[measured] Fe0.92Mn0.08Si2 (Cmce, 300 K): unit cell = a = 9.874 Å, b = 7.809 Å, c = 7.847 Å
[measured] RbYbS2 (R-3m, 293 K): unit cell = a = 3.991 Å, c = 22.717 Å, 26.11 Å³ per atom
[measured] KH4C3O4 (P21/c, 297 K): unit cell = 9.80 Å³ per atom
[measured] Ho3Sc2Al3O12 (Ia-3d, powder, cubic garnet, 300 K): unit cell = a = 12.33 Å